How wide is the band gap in LiVO3? It's approximately 3.1 eV. The accepted value for the band gap of CrOCl is 2.8 eV. $E_g$(Ba2Cd(BO2)6) = 4.59 eV. The band gap of Fe10Ti10O35 is 2.5 eV. Ho2O3's band gap is approximately 5.3 eV. The band gap in PbO (tetragonal) amounts to 1.9 eV. YbAlO3 has a wider band gap (5.0 eV) than Ba0.5Sr0.5Nb2O6 (3.4 eV). How wide is the band gap in Zn2Te3O8? It's 3.75 eV. Sr2ZnO2Cl2 has a band gap of 3.66 eV.